Measured properties

In the laboratory, CuZn (Pm-3m) shows an elastic constant C12 of 109.7 GPa.
According to lab measurements, Ta (Im-3m, 298 K) has an elastic constant C12 of 160.9 GPa.